| Material | E_g (eV) |
|---|---|
| PbTb2Te4 | 0.49 |
| Pb4Pt | 0 |
| PbTa4O11 | 3.8 |
| Pb3O4 | 2.14 |
| CsPb2Cl1.77Br3.23 | 3.91 |
| Pb2V3Se5O18 | 3.14 |
| InPb | 0 |
| PbSe0.5Te0.5 | 0.3 |
| Pb3Se2Br2 | 1.48 |
| Pb3P2S8 | 2.4 |